The band-gap energy is 2.02 eV for Cs2FeP2Se6 and 1.16 eV for germanium(II) selenide.